$E_g$(Cs₃AuP₂Se₈) = 2.24 eV. $E_g$(Cs₃Bi₂I₆Br₃) = 2.05 eV. Cs3Sb0.26Bi1.74Cl9 ($E_g$ = 2.95 eV) is a semiconductor. It takes 3.5 eV to lift an electron across the bandgap of CsMg0.25W1.75O6. Consider Cs₂Hg₃S₄, which has a bandgap of 2.81 eV. Dicesium oxide (Cs₂O) is a semiconductor with a bandgap of 2.0 eV.